What is the band gap of CuGaSSe? It is approximately 2.08 eV. What is the band gap of Cu2.03Zn1.04Ge0.66Si0.31Se4? It is around 1.47 eV. Another example is CsHgYSe3, with a band gap of around 2.54 eV. FeAsSe is a semiconductor with a band gap of 0.6 eV.